OsBe2 is a metal, with no band gap. TiBe2 is metallic, so its band gap is 0 eV. Cd0.99Be0.01Te and BeS have band gaps of 1.53 and 5.5 eV, respectively. Take the band gap of Ba2Cd2Cu2S5 to be approximately 2.21 eV. For BaCu3InS4, the band gap is 2.02 eV. What is the band gap of BaTa2V2O11? It is 2.36 eV. BaAlGe is a metallic conductor, and has no band gap. Consider Ba2ZnS3, which has a band gap of 3.18 eV. For Cu2BaSnSe4, $E_g$ = 1.72 eV.